For CeNiIn4, the forbidden gap is zero. It takes approximately 2.38 eV to lift an electron across the forbidden gap of TlInGe2Se6. It takes 5.6 eV to lift an electron across the forbidden gap of In(PO3)3. Zinc indium selenide (ZnIn2Se4) is a semiconductor with a forbidden gap of 1.82 eV. Al0.9In1.1Se3 is a semiconductor whose forbidden gap is 2.3 eV. How wide is the forbidden gap in La4InSbS9? It's around 2.07 eV.